The band gap is 0 eV for Au₃Cu and 0.29 eV for Cu2.95SbSe4.